Forbidden gap
- copper germanium sulfide (Cu2GeS3): 1.59 eV
- germanium disulphide (GeS2): 3.4 eV